BaZr0.96Fe0.04O3
Band gap: 3.4 eV

LiBa2GaS4
Band gap: 3.54 eV

BaFe2Se3
Band gap: 0.25 eV

Ba2InO3F
Band gap: 4.28 eV

BaSn5
Band gap: 0 eV

BaYSi4N7
Band gap: 4.9 eV

BaTa2V2O11
Band gap: 2.36 eV

barium magnesium fluoride (BaMgF4)
Band gap: 9.5 eV

BaFe4As12
Band gap: 0 eV

BaCu2Ge0.3Sn0.7Se4
Band gap: 1.57 eV